Table 3. Energy gap of some solids
Material	E_g (eV)
CuFeO₂	1.5
Ga(IO₃)₃	3.94
LaOCuS	3.1
BaTeH₂(OF₂)₂	5.9